Bandgap
- copper zinc silicon sulfide (Cu2ZnSiS4): 3.04 eV
- Cu2EuGeS4: 2.32 eV
- distrontium cuprate: 1.5 eV
- Rb3Cu8S6: 0 eV
- Cu0.65Ga0.615Ge0.375S2: 2.36 eV
- Cu1.1Al0.9Se1.9: 2.61 eV